Eu2SiO4
Band gap: 2.5 eV

Eu2O3
Band gap: 4.3 eV

EuPdIn
Band gap: 0 eV

EuPt4Ge12
Band gap: 0 eV

EuTe
Band gap: 2.0 eV

EuFe2P2
Band gap: 0 eV

EuNi2P2
Band gap: 0 eV

K2EuSiSe5
Band gap: 2.0 eV

HgEuGeSe4
Band gap: 1.97 eV

CsEuCl3
Band gap: 2.91 eV